Experimental results

Cr2GaC (P63/mmc, film, 30 K): Net magnetic moment per metal atom (averaged over Cr and Mn) with 50% of Cr replaced by Mn, apparently saturated, at 30 K in a 5 T in-plane field; non-collinear order suggested | lab-measured | value 0.67 muB per (Cr+Mn) atom